Experimental results

compound & method & smallest direct gap [eV] \\
\hline
GaSe0.63S0.37 (P-6m2, optical absorption, 295 K) & experiment & 2.28 \\
In2HgS4 (Fd-3m, optical reflection) & experiment & 1.75 \\
Na2PdC2 (P-3m1, powder, diffuse reflectance) & experiment & 2.09 \\
GdN (Fm-3m, film, 95 nm, optical absorption) & experiment & 1.18 \\